Band gap
- Na8Pb2(Ge2S6)2: 2.43 eV
- CuPbAsS3: 1.33 eV
- PbSnS3: 1.05 eV
- KPb2Cl5: 4.79 eV
- Cs4PbI6: 3.38 eV
- Li2PbGeS4: 2.41 eV